The accepted value for the energy gap of LiVCuO4 is about 2.15 eV. Take the energy gap of CsCu5Se3 to be 1.4 eV. How wide is the energy gap in CuTa2O6? It's 2.4 eV. Take the energy gap of Cu2ZnGeS4 (orthorhombic) to be around 2.1 eV. Consider CuInS1.2Se0.8, which has an energy gap of approximately 1.16 eV. The energy gap in CuGaS1.5Se0.5 amounts to about 2.29 eV. For CuCrSnSe4, E_g = 0.5 eV. The energy gap in Cu2EuGeS4 amounts to 2.32 eV. How wide is the energy gap in Cu2I2Se6? It's approximately 1.95 eV. How wide is the energy gap in Cu3YS3? It's 1.78 eV.